| Material | Band gap (eV) |
|---|---|
| BaZr0.84Fe0.16O3 | 3.0 |
| BaCo2Al9 | 0 |